RhAsSb has a band gap of 0.4 eV.

The band gap is 1.2 eV in IrSi₃As₃, against 0.65 eV in KSnAs.

YbAs is metallic, so its band gap is 0 eV.